Band gap
- BaSbPt: 0 eV
- platinum (Pt): 0 eV